Table 7. Band gap of some solids
Material	E_g (eV)
BaCr₂As₂	0
barium metaniobate	3.77